SrCdGeS₄
Band gap: 2.6 eV

Ag0.5Ga0.5Ge0.5Se2
Band gap: 1.86 eV

Ag₈GeS₆
Band gap: 1.39 eV

CsGeI₃
Band gap: 1.6 eV